Table 7. Energy gap of some solids
Material	Eg (eV)
RuS1.92	1.29
Ru2Y	0
BaRu4Sb12	0
RuGe	0.15
CeORuP	0
RuSbTe	0.5